Reported measurements

formula, source, unit cell
K11LiMn4O16 (I-42m), experimental, "a = 7.872 Å, c = 17.509 Å, 16.95 Å³ per atom"
UH12N2O8 (P-1), experimental, 8.86 Å³ per atom
Tl4Ni7P6O24 (Cm), experimental, 12.13 Å³ per atom
RbCaF3 (Pm-3m), experimental, a = 4.452 Å
BaNi2As2O8 (R-3), experimental, "a = 4.945 Å, c = 23.61 Å, 12.82 Å³ per atom"
Pr2Si2O7 (P21/c), experimental, 13.87 Å³ per atom
"PrGa1.02Si0.98 (I41/amd, 120 K)", experimental, c = 14.296 Å
Pb0.992Cd0.008Te (Fm-3m), experimental, a = 6.456 Å
NaIO3 (Pnma), experimental, "a = 6.37 Å, b = 8.11 Å, c = 5.74 Å, 14.83 Å³ per atom"
YbGa2Ge3 (Cmc21), experimental, "a = 4.17 Å, b = 23.254 Å, c = 10.73 Å, 21.68 Å³ per atom"
"Ag3AuSe2 (I4132, powder, cubic, petzite type)", experimental, a = 9.974 Å
KHg (P-1), experimental, "a = 6.59 Å, b = 6.76 Å, c = 7.06 Å"
"Ge1.59Bi1.94Te5 (P-3m1, 300 K)", experimental, "a = 4.283 Å, c = 17.352 Å"
Al1.5Ga1.5Ni2 (P-3m1), experimental, "a = 4.047 Å, c = 4.888 Å"
"EuIr2Si2 (I4/mmm, powder, 300 K)", experimental, "a = 4.084 Å, c = 10.111 Å"
YbCeSe3 (Cmcm), experimental, "a = 4.023 Å, b = 13.065 Å, c = 9.885 Å"
"ZrCr5P3 (P21/m, 293 K)", experimental, 13.13 Å³ per atom
K2MnO4 (Pnma), experimental, "a = 7.66 Å, b = 5.89 Å, c = 10.33 Å, 16.65 Å³ per atom"
Nb0.9Ta0.1S2 (P63/mmc), experimental, "a = 3.322 Å, c = 11.96 Å"
NiH8I2O10 (P21/c), experimental, 10.75 Å³ per atom
"Eu0.4La0.6Pd3 (Pm-3m, cubic Cu3Au type)", experimental, a = 4.17 Å
"Zn0.9897Sn0.0103O (P63mc, nanostructure)", experimental, "a = 3.239 Å, c = 5.197 Å"
Li3AlH6 (R-3), experimental, "a = 8.071 Å, c = 9.513 Å, 8.94 Å³ per atom"
"CuGa0.949Sn0.051S2 (I-42d, film)", experimental, a = 5.33 Å